| Crystal | Eg (eV) |
|---|---|
| CsZnErSe3 | 2.63 |
| RbEr2AsS7 | 2.42 |
| ErMn6Sn6 | 0 |
| SrEr2S4 | 3.54 |
| CeErS3 | 1.3 |
| Lu0.5Er0.5VO4 | 3.68 |